Fe2As
Band gap: 0 eV

La(FeP)2
Band gap: 0 eV

Lu0.5Sc0.5FeO3
Band gap: 1.75 eV

Fe5SiB2
Band gap: 0 eV

KFeS2
Band gap: 0.35 eV

NaIn0.9Fe0.1O2
Band gap: 2.8 eV